Experimental results

formula, source, value [Zn atoms per formula unit]
"InAgSe2 (I-42d, powder): Upper bound on the solubility of Zn replacing Ag in AgInSe2, as x in Ag(1-x)Zn(x)InSe2 annealed at 773 K: x = 0.025 and 0.05 are single-phase chalcopyrite, and a minor Zn0.4In2Se3.4 phase appears at x = 0.1", experimental, 0.1